| Material | $E_g$ (eV) |
|---|---|
| titanium disilicide (TiSi₂) | 0 |
| Ti₃S | 0 |
| Ti₂InC | 0 |
| titanium trialuminide (TiAl₃) | 0 |